For NaBiMo1.5W0.5O8, Eg = 3.13 eV.

Thorium(IV) oxide has a gap of about 5.75 eV.

For SmInO₃, Eg = 4.12 eV.

Ca₃GeO and lead hexaferrite (PbFe₁₂O₁₉) have gaps of 0.8 and 2.3 eV, respectively.

How wide is the gap in Na₃BiO₄? It's around 2.61 eV.

Ba₂CoWO₆ is a semiconductor with a gap of around 2.46 eV.

It takes about 4.4 eV to lift an electron across the gap of lead(II) carbonate (PbCO₃).

Magnesium metasilicate has a wider gap (8.8 eV) than C₄H₈N₂O₃ (4.95 eV).